Measured properties

As measured, TbPdSn (Pnma, by magnetic susceptibility) is found to have a Néel temperature of 23.5 K. CuO4Se (Pnma, on a powder) was studied experimentally, and its Néel temperature equals 34 K.